Going from CsCuZrS3 to CsZnGdTe3, the band gap rises from 1.42 eV to 2.12 eV.